With a gap of 1.54 eV, Cd0.9482Zn0.0518Te is a semiconductor.

CdSnSBr₂ is characterized by a gap of 2.72 eV.

It takes 1.99 eV to lift an electron across the gap of Zn0.33Cd0.67Se.

It takes around 0.26 eV to lift an electron across the gap of cadmium tin diarsenide (CdSnAs₂).